UPtGa is a metallic conductor, and has no band gap. Ga0.832In0.168As0.134Sb0.866 possesses a band gap of around 0.56 eV. Another example is Zn0.25Mn0.75Ga2Se4, with a band gap of around 2.52 eV. The conduction band of gallium selenide lies about 2.05 eV above its valence band. For CsGaS₃, $E_g$ = 2.78 eV. Ga₄SnSe₇ has a band gap of 2.55 eV.